- Zn0.95Co0.05O (P63mc, wurtzite): unit cell (experimental) a = 3.266 Å
- MgZn4O5 (P63mc): unit cell (experimental) a = 3.254 Å, c = 5.192 Å
- BPH9N3 (P21/c): unit cell (experimental) 9.78 Å³ per atom
- BaH2O2 (P21/c, 295 K): unit cell (experimental) 12.54 Å³ per atom
- ZnSnN2 (P63mc): unit cell (experimental) a = 3.388 Å, c = 5.527 Å
- YbBr2 (Pbca, 293 K): unit cell (experimental) a = 7.107 Å
- LaAu0.970Sb2 (P4/nmm): unit cell (experimental) a = 4.435 Å, c = 10.465 Å
- C10H14FeN4O12 (P-1, 292 K): unit cell (experimental) 9.23 Å³ per atom